Some typical values of the bandgap are 0 eV for Yb and 0 eV for YbCu2Ge2.